Consider BeS, which has a gap of 5.5 eV. The gap of BaSnO₃ is approximately 3.1 eV. It takes about 1.96 eV to lift an electron across the gap of BaHf0.64Zr0.36S3. Ba₂Mn₂Sb₂O has a gap of about 0.59 eV. $E_g$(Ba1.724H2.447Cl) = 3.1 eV. For Ba₃Sc₂Cu₂Se₂O₅, the gap is 3.09 eV. The gap of Ba₂Mo₁₅Se₁₉ is 0 eV, as it is metallic. BaSn₂S₅'s gap is 2.35 eV. CuBaSiTe₃ is a semiconductor whose gap is 1.65 eV. The conduction band of Ba₂FeBiS₅ lies 1.28 eV above its valence band.